Cu2FeSnS4's bandgap is about 1.5 eV.

With a bandgap of about 1.2 eV, CuBi(PSe3)2 is a semiconductor.

With a bandgap of approximately 3.2 eV, Cu2MgSiS4 is a wide-gap material.

The bandgap is 2.41 eV in CuGa0.95In0.05S2, against 1.65 eV in Cu3HoS3.

The valence and conduction bands of CuCl are separated by approximately 3.4 eV.